Table 8. Gap of some solids
Material	Eg (eV)
Cs₅P₅Se₁₂	2.17
Tl₂SiSe₃	2.1
CsSmGeSe₄	2.2
Al₂CdSe₄	2.95